Laboratory data

composition	value (lab-measured) [at.% Si]
Mo (Im-3m, 2298 K): Approximate maximum solubility of Si in bcc Mo, near the Mo3Si peritectic temperature of 2298 K	4
Ni (Fm-3m): Critical Si concentration in fcc Ni above which ferromagnetism disappears; an approximate figure that the source gives jointly for Si, Cr, Mo and Re solutes, from the fall of moment and Curie temperature in alloys with 0 to 15 at.% solute	13